TeI4 (Pnma, 300 K) by measurement -> thermal conductivity 0.17 W/(m K)
Li0.5Ag0.5GaSe2 (I-42d, 295 K) by measurement -> thermal conductivity 1.23 W/(m K)
Ba0.995Ca0.995Na0.01Mg4Bi3.96 (P-3m1, subtracted, 295 K) by measurement -> thermal conductivity 1.1 W/(m K)
Mg2Ge0.4Si0.6 (Fm-3m, 300 K) by measurement -> thermal conductivity 2.88 W/(m K)
Lu2O3 (Ia-3, 295 K) by measurement -> thermal conductivity 12.5 W/(m K)
Pb0.8Sn0.2Te0.4Se0.6 (Fm-3m, subtracted, 295 K) by measurement -> thermal conductivity 0.65 W/(m K)
CaAgSb (Pnma, polycrystal, 98% dense, subtracted, 300 K) by measurement -> thermal conductivity 0.59 W/(m K)
In0.52Al0.48As (F-43m, 295 K) by measurement -> thermal conductivity 2.24 W/(m K)
CoCu2SnSSe3 (I-42m, 97% dense, 298 K) by measurement -> thermal conductivity 1.8 W/(m K)
CaF2 (Fm-3m, 295 K) by measurement -> thermal conductivity 10 W/(m K)
SiC (P63mc, 6-layer polytype, along c, 295 K) by measurement -> thermal conductivity 273 W/(m K)
Ca0.6Sr0.4F2 (Fm-3m, 295 K) by measurement -> thermal conductivity 3.27 W/(m K)
NbFeSb (F-43m, polycrystal, 295 K) by measurement -> thermal conductivity 17 W/(m K)
Zr0.852Y0.148O1.926 (Fm-3m, 97.3% dense, 295 K) by measurement -> thermal conductivity 2.19 W/(m K)
Ca0.995Na0.005Mg2Bi1.98 (P-3m1, subtracted, 295 K) by measurement -> thermal conductivity 2.6 W/(m K)
Cu3NbS3.4Se0.6 (P-43m, 323 K) by measurement -> thermal conductivity 2.93 W/(m K)
Y3Al5O12 (Ia-3d, 295 K) by measurement -> thermal conductivity 10.1 W/(m K)
BaSnO3 (Pm-3m, 300 K) by measurement -> thermal conductivity 13.2 W/(m K)
Cs2NaInCl6 (Fm-3m, 295 K) by measurement -> thermal conductivity 0.43 W/(m K)
ZnO0.956S0.044 (P63mc, film, along c, 295 K) by measurement -> thermal conductivity 3 W/(m K)
Pb0.8Sn0.2Te0.8Se0.2 (Fm-3m, subtracted, 295 K) by measurement -> thermal conductivity 0.68 W/(m K)
AlSb (F-43m, 300 K) by measurement -> thermal conductivity 57 W/(m K)
Pb0.1Sn0.9Te (Fm-3m, subtracted, 295 K) by measurement -> thermal conductivity 1.43 W/(m K)
RuIn3 (P42/mnm, subtracted, 300 K) by measurement -> thermal conductivity 5.5 W/(m K)